The band gap is 3.25 eV for Bi12GeO20, 2.35 eV for Eu2ZnGe2S6O, 1.36 eV for Fe2GeS4 and 0 eV for UPt4Ge12.